Some typical values of the band gap are 2.32 eV for Ag2CdGeS4, 2.42 eV for AgAlP2Se6, 2.8 eV for AgF and 3.86 eV for Ag2SO4.